| Material | Eg (eV) |
|---|---|
| CuTe2Br | 1.2 |
| MgCu2O3 | 1.0 |
| Cu3Pd | 0 |
| LiCu3TiTe4 | 1.34 |
| CsCu2Br3 | 3.89 |
| Cu6GeWSe8 | 1.59 |
| Cu3Cd2In3S8 | 1.43 |
| YbCu2Si2 | 0 |
| CuY3GeS7 | 2.12 |
| Sr3Sc2Cu2Se2O5 | 2.9 |